La2Mn2Se2O3 is a semiconductor. Its band gap is 1.38 eV.

Going from Ba3In2Ag2Se2O5 to BeSe, the band gap rises from 1.44 eV to 4.2 eV.

For Bi2Te2.1Se0.9, E_g = 0.33 eV.